PuGa3 is a metal, with no energy gap. Ga4B2O9 possesses an energy gap of 4.46 eV. Going from Cu0.645Ga0.615Ge0.38S2 to AgAl0.2Ga0.8O2, the energy gap rises from 2.28 eV to 2.31 eV. Consider Cu2Ga4Te7, which has an energy gap of 1.04 eV. The energy gap of BaGa2SiSe6 (2.88 eV) is narrower than that of Li3GaN2 (4.15 eV). Consider CuGa0.95In0.05S2, which has an energy gap of 2.41 eV. The accepted value for the energy gap of CdGa2S4 is 3.44 eV. With an energy gap of around 2.65 eV, Zn0.51Ga0.49N0.49O0.51 is a semiconductor.